The conduction band of La₂Mn₂Se₂O₃ lies about 1.38 eV above its valence band. The conduction band of MnSb₂Se₄ lies approximately 0.31 eV above its valence band.